{"formula": "TiAu4 (I4/m, polycrystal, load 2.94 N)", "source": "experimental", "Vickers hardness [GPa]": 1.71}
{"formula": "MgB2 (P6/mmm)", "source": "experimental", "Vickers hardness [GPa]": 17.4}
{"formula": "V (Im-3m)", "source": "experimental", "Vickers hardness [GPa]": 0.618}
{"formula": "CuAgS (Cmcm, load 0.245 N)", "source": "experimental", "Vickers hardness [GPa]": 0.706}
{"formula": "Ta0.34Nb0.66C (Fm-3m, 96.8% dense, load 98 N)", "source": "experimental", "Vickers hardness [GPa]": 15.8}
{"formula": "LiSiB6 (Cmce)", "source": "experimental", "Vickers hardness [GPa]": 20.3}
{"formula": "CrCoNi (Fm-3m, load 4.9 N)", "source": "experimental", "Vickers hardness [GPa]": 1.41}
{"formula": "AlPt3 (P4/mbm, polycrystal, load 98.1 N)", "source": "experimental", "Vickers hardness [GPa]": 3.43}
{"formula": "Pt0.899Zr0.101 (Fm-3m, load 9.81 N)", "source": "experimental", "Vickers hardness [GPa]": 3.97}
{"formula": "Ti2SnC (P63/mmc, polycrystal, load 9.8 N)", "source": "experimental", "Vickers hardness [GPa]": 3.7}
{"formula": "Cu12Sb4S13 (I-43m, polycrystal)", "source": "experimental", "Vickers hardness [GPa]": 2.2}
{"formula": "OsB2 (Pmmn)", "source": "experimental", "Vickers hardness [GPa]": 21.6}
{"formula": "SiO2 (P42/mnm)", "source": "experimental", "Vickers hardness [GPa]": 33}
{"formula": "HfTa4C5 (Fm-3m, 97.7% dense, load 9.8 N)", "source": "experimental", "Vickers hardness [GPa]": 17.1}
{"formula": "Ta2C (P-3m1)", "source": "experimental", "Vickers hardness [GPa]": 9.29}
{"formula": "TiB2 (P6/mmm)", "source": "experimental", "Vickers hardness [GPa]": 25}
{"formula": "LiH (Fm-3m)", "source": "experimental", "Vickers hardness [GPa]": 0.588}
{"formula": "Ag3Te2Au (I4132, load 0.098 N)", "source": "experimental", "Vickers hardness [GPa]": 0.471}
{"formula": "AlFe2B2 (Cmmm, polycrystal, load 1.96 N)", "source": "experimental", "Vickers hardness [GPa]": 9.5}
{"formula": "KH2PO4 (I-42d)", "source": "experimental", "Vickers hardness [GPa]": 1.4}
{"formula": "Ta3B4 (Immm)", "source": "experimental", "Vickers hardness [GPa]": 33}
{"formula": "Nb0.908Mo0.092 (Im-3m, load 9.81 N, 300 K)", "source": "experimental", "Vickers hardness [GPa]": 1.72}
{"formula": "Ni2Si (Pnma, polycrystal, load 0.196 N)", "source": "experimental", "Vickers hardness [GPa]": 6.08}
{"formula": "ErMn2Si2 (I4/mmm, (001) face)", "source": "experimental", "Vickers hardness [GPa]": 5}
{"formula": "TaB2 (P6/mmm)", "source": "experimental", "Vickers hardness [GPa]": 25.6}
{"formula": "MnCuO2 (C2/m, load 0.98 N)", "source": "experimental", "Vickers hardness [GPa]": 2.27}
{"formula": "Ni3Mo (Pmmn, polycrystal, 93.8% dense, load 0.98 N)", "source": "experimental", "Vickers hardness [GPa]": 4.59}
{"formula": "Ni3S4 (Fd-3m)", "source": "experimental", "Vickers hardness [GPa]": 3.77}
{"formula": "Mn3B4 (Immm)", "source": "experimental", "Vickers hardness [GPa]": 16.3}
{"formula": "PuNi5 (P6/mmm, polycrystal, load 0.245 N)", "source": "experimental", "Vickers hardness [GPa]": 5.06}
{"formula": "Pt (Fm-3m)", "source": "experimental", "Vickers hardness [GPa]": 0.538}
{"formula": "ReB2 (P63/mmc, polycrystal, load 0.49 N)", "source": "experimental", "Vickers hardness [GPa]": 40.45}